K3Ta2S11 has an energy gap of 2.21 eV. The energy gap of RbSnAsS5 is 2.07 eV. For KEuSiS4, E_g = 1.72 eV. Pu3S4 is a semiconductor whose energy gap is about 0.5 eV. SrTb2S4 exhibits an energy gap of approximately 2.88 eV. What is the energy gap of Na0.75Cu0.25In5S8? It is 1.85 eV.